BiPd2 has no band gap: it is a metal. Palladium monotelluride is a metal, with no band gap. Li2PdO3 is a semiconductor whose band gap is around 2.29 eV. The band gap of GdPdBi is around 0.08 eV. The valence and conduction bands of potassium tetrabromopalladate(II) (K2PdBr4) are separated by 1.82 eV. UPd2Sn is a metallic conductor, and has no band gap. Pd1.5Te2 is a metallic conductor, and has no band gap. Pd2ZrIn has a band gap of 0 eV. It is a metal. CePdAl3 is a metallic conductor, and has no band gap. EuPd2Sb2 is metallic, so its band gap is 0 eV.